Sr2CdTeO6
Bandgap: 3.8 eV

CdIn2Se2S2
Bandgap: 1.95 eV

Cd5Te4Se
Bandgap: 1.43 eV

Zn0.97Cd0.03Se
Bandgap: 2.66 eV

Cd3PCl3
Bandgap: 2.7 eV

CdGaInS4
Bandgap: 2.58 eV